The band gap in CdTl2SnSe4 amounts to 1.39 eV. What is the band gap of SnSe0.8Te0.2? It is 0.6 eV. How wide is the band gap in BaSn2S5? It's approximately 2.35 eV. How wide is the band gap in SrSn0.8Al0.2O3? It's about 4.0 eV.